| Material | $E_g$ (eV) |
|---|---|
| RbSc(SeO3)2 | 4.9 |
| RbZn4As3 | 0.58 |
| RbPb2Br5 | 3.51 |
| Rb2Cr3As3 | 0 |
| RbH | 4.91 |
| Rb3AuP2Se8 | 2.22 |
| Rb | 0 |
| Rb2Ag2GeSe4 | 1.83 |
| RbGeCl3 | 3.9 |
| RbAu(IO3)4 | 2.5 |